Values from experiment

[experimental] Mn2AlB2 (Cmmm, 5 K): Saturation moment at 5 K per transition-metal atom, with all of the Mn replaced by Fe (Fe2AlB2): value = 1.22 muB per transition-metal atom
[experimental] Mn3Ga (P63/mmc, polycrystal, 5 K): Net saturation moment at 5 K, averaged over Mn and Fe atoms, of hexagonal Mn2.9Ga with Fe replacing 50% of the Mn (not Ga): value = 1.29 muB per transition-metal atom